Measured properties

| formula | melting point [K], experimental |
|---|---|
| C8H6S2 (P21/c) | 304.2 |
| Ho2O3 (P63/mmc) | 2713 |
| AmCl3 (P63/m) | 988 |
| NaReO4 (I41/a) | 693 |
| SrBr2 (Fm-3m) | 930.1 |
| Li2ZnGeS4 (Pna21, powder) | 1119 |
| UAl2 (Fd-3m) | 1893 |
| Hf5Sn3 (P63/mcm) | 2173 |
| GeBr4 (Pa-3) | 299 |
| NH4HF2 (Pmna) | 399 |
| Cs3LaCl6 (Fm-3m) | 1055 |
| Er (P63/mmc) | 1795 |